What is the band gap of Li2CdSnSe4? It is around 2.2 eV. The conduction band of LiSi2N3 lies approximately 6.4 eV above its valence band. LiAl is a metal (E_g = 0 eV). Cs2LiVO4 is a wide-gap material with a band gap of 3.7 eV. The accepted value for the band gap of Li2MnO3 is about 2.17 eV. Another example is Li2Ti6O13, with a band gap of approximately 3.52 eV.